Laboratory data

When Hf (P63/mmc) is measured, the elastic constant C12 is 74 GPa.
Researchers measured HgCl (I4/mmm) and found that its elastic constant C12 is 17 GPa.